Lutetium monobismuthide is a metallic conductor, and has no band gap. E_g(lead bismuth niobate (PbBi2Nb2O9)) = 2.88 eV. The conduction band of bismuth disulfide (BiS2) lies approximately 1.1 eV above its valence band. For KPbBiSe3, E_g = 0.58 eV. Dy2O2Bi is a metal (E_g = 0 eV). EuV2BiO8 and Cs3Sb1.7Bi0.3Cl9 have band gaps of 2.64 and 2.85 eV, respectively. Consider bismuth tetratitanate (Bi2Ti4O11), which has a band gap of approximately 3.24 eV. With a band gap of 3.1 eV, bismuth titanate niobate (Bi3TiNbO9) is a wide-gap material. E_g(BiCuSO) = 1.07 eV.